The band-gap energy is 1.99 eV for In0.4Ga1.6HgSe4, 2.2 eV for LaSeF (P4/nmm), 1.4 eV for AgBi(PSe3)2 and 0 eV for CuSSe.